Gallium(III) phosphide (GaP) is characterized by a bandgap of around 2.26 eV. Gallium monoselenide (GaSe) is known to have a bandgap of approximately 2.05 eV. The bandgap of Rh2Ga9 is 0 eV, as it is metallic. With a bandgap of 2.15 eV, Cu0.88Ga0.815Ge0.17S2 is a semiconductor. How wide is the bandgap in In0.93Ga0.07As? It's about 0.48 eV. For Ga0.4In1.6Se3, the bandgap is 2.04 eV.